Energy gap
- scandium monosilicide: 0 eV
- Ba3Sc1.5In0.5O5Cu2S2: 2.8 eV